Consider Ba2ZnS3, which has a forbidden gap of around 3.18 eV.

$E_g$(Na6ZnS4) = 3.47 eV.